{"formula": "Fe3Ge (Pm-3m, powder): Room-temperature magnetization (not the low-temperature saturation value) of cubic (L12) Fe3Ge after taking up interstitial nitrogen to Fe3GeN0.24; lowered from 137 emu/g in the nitrogen-free crystal", "source": "experimental", "value [emu/g]": 74}